formula, source, bulk modulus [GPa]
V15Fe (Im-3m), lab-measured, 172
Bi2Te2Se (R-3m), lab-measured, 38